compound, source, unit cell
"ErH8C4NO8 (P21, 290 K)", measured, 9.72 Å³ per atom
"NdPH5CO7 (P-1, 296 K)", measured, 11.29 Å³ per atom
"SeO2 (P42/mbc, 173 K)", measured, "a = 8.335 Å, c = 5.06 Å, 14.65 Å³ per atom"
KCuSe (P63/mmc), measured, c = 9.54 Å
"DyH5C4SN2O7 (P21/c, 293 K)", measured, 10.40 Å³ per atom
Zn0.2898Cd0.7102S (P63mc), measured, "a = 4.043 Å, c = 6.58 Å"
"C6H2NS (P212121, 100 K)", measured, "a = 3.827 Å, b = 14.746 Å, c = 17.349 Å, 12.24 Å³ per atom"
"LiCoAsO4 (Pnma, powder)", measured, "a = 10.461 Å, b = 5.997 Å, c = 4.887 Å"